The gap of Ca2ZnN2 is about 1.6 eV. Ca2Cu6P5 has no gap: it is a metal. Another example is CaCe2S4, with a gap of about 2.15 eV. The gap in Ca5Al2Sb6 amounts to about 0.5 eV. Calcium selenide (CaSe) is a wide-gap material with a gap of around 3.85 eV. CaPt3P is a metal (Eg = 0 eV). With a gap of about 1.17 eV, Ba0.928Ca0.072Si2 is a semiconductor. For CaPd2Ge2, the gap is zero. For CaSiN2 (orthorhombic), the gap is approximately 4.16 eV. CaLiAu is a metal (Eg = 0 eV).